The band gap in LiCu3TiTe4 amounts to around 1.34 eV.

Li2MnSn3S8 is characterized by a band gap of 1.28 eV.